Experimental results

formula, source, effective paramagnetic moment [μB]
"NdMg2Cu9 (P63/mmc, a mean over directions, from the magnetic susceptibility, on a single crystal)", measured, 3.5
"Ce (Fm-3m, the highest of reported values from 2.4 μB, from the magnetic susceptibility)", measured, 2.52
"ErTaO4 (P2/c, fitted from 50 to 300 K, by a Curie–Weiss fit, on a polycrystal)", measured, 9.55
"PrCoGe3 (I4mm, up to 300 K, by a Curie–Weiss fit of susceptibility, on a polycrystal)", measured, 3.52
"SmAlGe (I41md, with the field along c and a constant term fitted, from a Curie–Weiss fit, on a single crystal)", measured, 0.75
"CeIn3 (Pm-3m, fitted from 100 to 400 K, from the magnetic susceptibility, on a single crystal)", measured, 2.66
"NdOs4Sb12 (Im-3, roughly, fitted from 65 to 300 K, from the magnetic susceptibility, on single crystals)", measured, 3.84
"Tb2CoGa8 (P4/mmm, in the basal plane, with the field along a, up to 300 K, from the magnetic susceptibility, on a single crystal)", measured, 9.55